Table 3. Band gap of some solids
Material	$E_g$ (eV)
Ba₃Ge₂O₄Te₃	2.08
LiTa₃(Bi₂O₇)₂	3.5
Sr₂NiTeO₆	3.71
Ba₅Nb₄O₁₅	3.8
Rb₂LiVO₄	3.8
Lu₃Al₅O₁₂	7.0
YMnO₃	1.28
Ba₂YNbO₆	3.8
Pr₂O₃	3.8
ZnMoO₄	3.22